It takes 4.39 eV to lift an electron across the band gap of cuprous aluminum chloride. Al2CdSe4 is characterized by a band gap of 2.95 eV.